Sr2GeGa2S6O ($E_g$ = 3.15 eV) is a wide-gap material.

The band gap of Sr2FeGe2S6O is approximately 2.24 eV.

The accepted value for the band gap of Sr2IrO4 is approximately 0.62 eV.

The band gap of SrB6 is 1.0 eV.